UFe2Ge2 has no band gap: it is a metal. FeSi possesses a band gap of about 0.06 eV. FeNbO4 exhibits a band gap of approximately 2.05 eV. How wide is the band gap in FeZnMo3O8? It's 1.2 eV. The band gap in UFe4P12 amounts to about 0.05 eV. The conduction band of CuFeO2 lies 1.5 eV above its valence band. ZnFe4CoO8 possesses a band gap of approximately 1.31 eV. Another example is CaFeSeO (Pnma), with a band gap of 1.83 eV. For TaFeSb, Eg = 0.53 eV. YFe4P12 is metallic, so its band gap is 0 eV.